What is the energy gap of CoGe2? It has none, as it is a metal. It takes about 2.35 eV to lift an electron across the energy gap of Eu2ZnGe2S6O. Cu0.65Ga0.615Ge0.375S2 ($E_g$ = 2.36 eV) is a semiconductor. Take the energy gap of Li2GeO3 to be around 6.0 eV.